{"formula": "Be2La2O5 (C2/c)", "source": "measured", "Ce3+ absorption energy [eV]": 3.6}